Yttrium orthotantalate (YTaO4) is known to have a bandgap of 5.1 eV.

It takes 4.4 eV to lift an electron across the bandgap of SrTa2O6 (orthorhombic).

Tantalum diboride is a metallic conductor, and has no bandgap.

Another example is ditantalum pentoxide (Ta2O5), with a bandgap of 4.0 eV.

Pentatantalum trisilicide (Ta5Si3) is a metal (E_g = 0 eV).

For K7TaAs4, the bandgap is about 1.8 eV.